Some typical values of the band gap are 0.24 eV for PuS, 1.96 eV for HfS₂, 3.0 eV for Mg(ScS₂)₂ and 0.53 eV for CuFeS₂.